For RhSe3, the bandgap is 0.7 eV.

Ga2Se0.6Te2.4's bandgap is 1.2 eV.

Y4O4Se2.83 is characterized by a bandgap of 1.28 eV.

SrZnSnSe4 (Eg = 2.14 eV) is a semiconductor.

Tungsten diselenide (WSe2) is a semiconductor whose bandgap is 1.2 eV.

The valence and conduction bands of Li2MnSnSe4 are separated by 2.03 eV.

What is the bandgap of tantalum(IV) selenide? It has none, as it is a metal.

The bandgap in La3Se4Cl amounts to 1.75 eV.

La2Co2Se2O3 is characterized by a bandgap of 1.4 eV.

Another example is Ag3AuSe2, with a bandgap of around 0.9 eV.